Reported measurements

| composition | value [A], measured |
|---|---|
| TlInS2 (R-3m): In-plane lattice constant a of hexagonal P63/mmc TlInS2-III, unchanged from the 3.83 A of the R-3m TlInS2-II that transforms into it at 30 kbar and 400 degC | 3.83 |
| P (R-3m, 295 K): Hexagonal in-plane lattice constant a of A7 phosphorus under 3.0 GPa of pressure at room temperature, measured on decompression (against 3.374 A at 10.0 GPa) | 3.434 |
| AlB2 (P6/mmm, powder, 16 K): Period c along [0001] at 16 K of the AlB2/MgB2 superlattice with one Al plane alternating with one Mg plane (n = 1, ordered MgAlB4; the doubled cell holds one AlB2 and one MgB2 layer) | 6.7125 |
| AgBr (Fm-3m): Cubic lattice constant a of rocksalt AgBr under a pressure of 6.2 GPa, down from 5.7721 A at zero pressure | 5.5673 |
| Ca(FeSi)2 (I4/mmm): Interlayer Si-Si bond length along c when all the Fe of CaFe2Si2 is replaced by Co (x = 1, CaCo2Si2); longer than the 2.555 A in CaFe2Si2 | 2.58 |
| V (Im-3m, polycrystal, 295 K): Cubic lattice constant of bcc vanadium compressed to 29 GPa at room temperature (the same study's fitted zero-pressure volume is 13.91 A^3 per atom, i.e. a = 3.030 A) | 2.898 |
| GaSb (F-43m, film): Vegard's-law end point of GaSb1-xBix: the strain-corrected cubic lattice constant, measured for x up to 0.096, rises linearly with Bi fraction x and extrapolates to this value at x = 1 (zinc-blende GaBi, not itself measured) | 6.272 |
| In (I4/mmm, powder, 78 K): Lattice constant a of the face-centred tetragonal cell (√2 times the a of the body-centred I4/mmm cell) of indium with 12.002 at.% Pb, at 78 K | 4.565 |